Nb3Br8
Band gap: 0.37 eV

Mo6S6Br2
Band gap: 0 eV